Band-gap energy
- Zr4Rh2O: 0 eV
- Rh17S15: 0 eV